The conduction band of Tl₂Sn(AsSe₃)₂ lies around 1.08 eV above its valence band.

The band gap in Cd₃Se₃O₁₀ amounts to 4.39 eV.

The valence and conduction bands of SnS1.25Se0.75 are separated by approximately 1.71 eV.

For Ga2.25As0.75Se2.25, E_g = 1.7 eV.